Table 7. Bandgap of some solids
Material	Eg (eV)
Li0.02Mg0.99Zr0.99N2	2.0
LiTa3(Bi2O7)2	3.5
LiRh	0
Li0.2Na0.8AsSe2	1.57
Li0.031Ni0.969O	3.84
Li2BaGeSe4	2.4